formula	value (experimental) [1]
VN (Fm-3m, 295 K): Pressure derivative of the bulk modulus, K0' = dK/dP at zero pressure (positive: stiffens on compression), from volume against pressure to 76 GPa in silicone oil at room temperature (fitted together with K0 = 328.4 GPa)	5.86
Zn0.74Fe0.18Mg0.08Al2O4 (Fd-3m, doped, normal spinel): dKS/dP, linear fit to about 9 GPa	4.8
BaTiO3 (P4mm, polycrystal, 97.7% dense, 380 K): Peak relative permittivity (1 kHz) at the tetragonal-to-cubic Curie point of fine-grained BaTiO3 ceramic with 5% of the Ti replaced by Hf, down from 6113 (at 385 K) in the undoped ceramic made the same way	3560
Pb (Fm-3m, fcc (cF4), 300 K): K0' from ultrasonic data	5.7
CaMg(CO3)2 (R-3, 295 K): Pressure derivative of the isothermal bulk modulus, K' = dK/dP (uncertainty 0.6), of cation-ordered dolomite at room temperature, fitted together with K0 = 93 GPa. Positive means stiffening under pressure	3.9
MgTi2O5 (Cmcm): Ratio of the linear compression of the 10.0 A axis (c in Cmcm) to that of the 3.7 A axis (a in Cmcm) under hydrostatic pressure up to 7.51 GPa; above 1 means the 10.0 A axis is softer	2.02
NaAlSi (P4/nmm, powder, 295 K): Fractional coordinate z of Na (site 2c, Al plane at z = 0) under a pressure of 2.2 GPa at room temperature (absolute value; down from 0.63275 at 0.25 GPa)	0.63094
BiPO4 (P21/c, powder, monazite-type monoclinic (phase II), 300 K): B0' at zero pressure from linear F-f fit of measured P-V data	5.7
CaTiF6 (Fm-3m, powder, 295 K): pressure derivative of the bulk modulus, K0' (cubic phase, below 0.25 GPa)	-50
Fe (Im-3m, body-centered cubic): B0' from earlier ultrasonic measurement	5.29
Bi2Se3 (R-3m, powder, rhombohedral Bi2Te3-type, 300 K): B0' from third-order Birch-Murnaghan fit to the measured equation of state below 8 GPa	5.1
Sr(FeAs)2 (I4/mmm, powder, 295 K): Axial ratio c/a of uncollapsed tetragonal SrFe2As2 at the onset of the collapse, near 10 GPa hydrostatic pressure, down from about 3.15 at ambient pressure (room temperature, approximate)	2.85
Fe0.18Pt0.82 (Fm-3m, fcc disordered solid solution, 300 K): K0', third-order Birch-Murnaghan fit up to about 40 GPa	4.7
Sr2CrReO6 (Fm-3m, film): Tetragonal ratio c/a (out-of-plane over in-plane, 1 for cubic) under about 1.0% compressive (001) biaxial strain, in-plane a = 7.732 A	1.025
Ni3S4 (Fd-3m, powder): Sulfur positional parameter x (fractional; 0.25 is ideal cubic close packing) of the spinel CoNi2S4, which is Ni3S4 with Co replacing half of the octahedral Ni; the value itself, not a shift	0.2591
BaClF (P4/nmm, 298 K): Pressure derivative of the bulk modulus, dB/dP (positive: stiffens under compression), from single-crystal elastic constants measured under hydrostatic pressure up to 0.3 GPa at 298 K	5.8